- Ce2Mg17 (P63/mmc): unit cell (lab-measured) a = 10.35 Å, c = 10.26 Å, 25.05 Å³ per atom
- K3InF6 (Fd-3): unit cell (lab-measured) a = 17.71 Å, 17.36 Å³ per atom
- CoV2O6 (P-1, powder): unit cell (lab-measured) b = 7.168 Å
- C10H2CuF12O4 (P-1, 248 K): unit cell (lab-measured) a = 5.53 Å, b = 6.038 Å, c = 11.266 Å
- C3H9ClSi (P21/m, 157 K): unit cell (lab-measured) a = 6.292 Å, b = 7.735 Å, c = 6.745 Å
- YbTe (Fm-3m, powder): unit cell (lab-measured) a = 6.35 Å
- SmCo2Ge2 (I4/mmm, powder): unit cell (lab-measured) a = 4.01 Å, c = 10.12 Å
- GeV4S8 (F-43m, powder, 300 K): unit cell (lab-measured) a = 9.667 Å